Measured properties

| formula | value [%], measured |
|---|---|
| Li (Fm-3m, powder, 298 K): Size of the volume change between bcc and fcc Li at the pressure-induced transition near 7.5 GPa and 298 K (fcc, the high-pressure phase, is the denser), ±0.03 | 0.16 |
| Al (Fm-3m): Relative change in atomic volume of Al on going from fcc to hcp at the transition, 198-240 GPa (negative means hcp is denser) | -1 |
| FeSe (Cmme, powder, 16 K): Contraction of the interlayer lattice constant c on compression to 7.5 GPa at 16 K (positive means shorter) | 7.3 |
| Re (P63/mmc, surface, (100) face, hcp): contraction of first layer spacing d12, termination A | 17 |
| MoTe2 (P63/mmc): Relative shortening of the a lattice constant of 2H-MoTe2 from ambient pressure to 45.2 GPa (positive: contraction; quasi-hydrostatic silicone oil medium) | 10 |
| RbCl (Fm-3m, powder): Volume decrease of RbCl at the pressure-induced rock-salt to CsCl-type transition near 4.9 kbar, as a percentage of the rock-salt volume at the transition (positive means contraction), from X-ray lattice parameters | 13.4 |
| Mn3GaN (Pm-3m, film, 65 nm, 285 K): Contraction of the (111) plane spacing along the film normal on heating from the antiferromagnetic to the paramagnetic state, within 15 K either side of 285 K (positive means the paramagnetic lattice is smaller) | 0.4 |
| PdO (P42/mmc): Size of the volume change (a contraction, given as a positive number) at the first-order transition near 12 GPa from P42/mmc PdO to a tetragonal phase that is likely tetragonally elongated rocksalt (not cubic rocksalt) | 1.7 |
| TaGe2 (P6222, powder): Increase in the c/a ratio of C40 TaGe2 when Al replaces Ge, at nominal x = 0.8 in TaAl(x)Ge(2-x) (40% of the Ge; positive means c/a grows). For x from 0 to 0.4, c/a stays almost constant while a and c both shrink | 1.5 |
| Bi (R-3m, (10-11) face, 113 K): Relaxation of the spacing between atomic layers 2 and 3 at the clean Bi (10-11) surface (rhombohedral (100), terminated by the short spacing), as a percentage of the bulk long spacing of 1.98 A; positive is an expansion; uncertainty 1.5 points | 15 |
| Pd (Fm-3m, film): contraction along [001] of a thin epitaxial Pd layer stretched biaxially by 4.2% in the (001) plane | 7.2 |
| Zn (P63/mmc, (0001) face, 70 K): Upper end of the measured 0-2% range for the contraction of the outermost layer spacing of clean Zn (0001) relative to the bulk spacing, at 70 K; positive means inward relaxation | 2 |
| Cs(MnP)2 (I4/mmm, powder): Relative change of lattice constant a of CsMn2P2 on cooling from 17 K to 10 K, through the 17 K and 11 K transitions at which its C-type antiferromagnetic order becomes static (positive means expansion; neutrons see the same C-type order above and below) | 0.03 |
| Cr2GaC (P63/mmc, film): Lattice expansion of a Cr2GaC thin film when all of its Ga is replaced by Au (giving Cr2AuC), relative to the original Cr2GaC; positive means expansion; the abstract does not name the axis | 2.7 |
| Pb (Fm-3m, 295 K): Relative drop in atomic volume when hcp lead (the high-pressure form of fcc lead) transforms to bcc under pressure at room temperature (positive means bcc is denser) | 0.7 |
| Fe (Im-3m, surface, (100) face, bcc): clean surface, contraction of first interlayer spacing relative to bulk | -1.5 |